The conduction band of lithium magnesium nitride lies 3.3 eV above its valence band.

Consider copper(II) tetracyanonickelate, which has a band gap of 2.7 eV.

How wide is the band gap in Li₃SrMnN₃? It's 1.11 eV.

The conduction band of Si₂Al₄O₄N₄ lies about 5.0 eV above its valence band.